Some typical values of the gap are 2.12 eV for CsZnPrTe₃, 0.2 eV for Bi2Te1.5S1.5, 2.5 eV for Al₂Te₃, 0.38 eV for BiTeI, 2.05 eV for KAl0.33Te1.67O6 and 1.34 eV for LiCu₃TiTe₄.